The band gap in Eu2ZnGe2S6O amounts to 2.35 eV.

ZnS0.7O0.3 exhibits a band gap of approximately 3.1 eV.

YbPd is metallic, so its band gap is 0 eV.

For YbCu2Si2, the band gap is zero.